RbH3(SeO3)2's forbidden gap is approximately 4.84 eV. The forbidden gap of GdFe2BiO6 is approximately 1.8 eV. SrGa2O4 has a forbidden gap of 4.7 eV. With a forbidden gap of around 3.1 eV, Bi12TiO20 is a wide-gap material. It takes 2.3 eV to lift an electron across the forbidden gap of BaY2NiO5. The forbidden gap in Be2SiO4 amounts to 8.5 eV.